| Material | $E_g$ (eV) |
|---|---|
| Hg0.8Cd0.2Te | 0.17 |
| cadmium(II) iodide (CdI2) | 3.5 |
| Ca2CdAs2 | 1.0 |
| Eu(CdSb)2 | 0.52 |
| Pb0.9Cd0.1I2 | 2.4 |
| ZnCd2Se3 | 1.99 |